Values from experiment

CuAu (P4/mmm) was studied experimentally, and its unit cell equals a = 2.811 Å, c = 3.685 Å, 14.56 Å³ per atom.

ErSiIr (Pnma) was studied experimentally, and its unit cell equals a = 6.734 Å, b = 4.161 Å, c = 7.449 Å, 17.39 Å³ per atom.

Gd5Rh2In4 (Pbam, polycrystal, 295 K) was studied experimentally, and its unit cell equals c = 3.663 Å.

As measured, CaIrO3 (Cmcm, 293 K) is found to have a unit cell of a = 3.136 Å, b = 9.883 Å, c = 7.299 Å, 11.31 Å³ per atom.